| Crystal | E_g (eV) |
|---|---|
| LaNiPO | 0 |
| LaI3 | 3.3 |